| Material | $E_g$ (eV) |
|---|---|
| KPAuSe₃ | 1.93 |
| K₂PdC₂ | 2.55 |
| KTaN₂ | 2.5 |
| K₂SbF₂Cl₃ | 4.01 |